Band gap
- KP15: 1.8 eV
- KClO3: 8.0 eV
- KHg2: 0 eV
- KPb2Cl5: 4.79 eV
- K2TeI6: 1.38 eV
- KSb5S8: 1.82 eV